La2Sn2O7 is characterized by a band gap of 4.5 eV.

Another example is SnSe, with a band gap of 0.9 eV.

The valence and conduction bands of PbSnS2 are separated by 1.05 eV.

Ge0.825Sn0.175 is a narrow-gap material with a band gap of approximately 0.38 eV.

The accepted value for the band gap of Mg2SnS4 is approximately 2.05 eV.

For NpRh2Sn, the band gap is zero.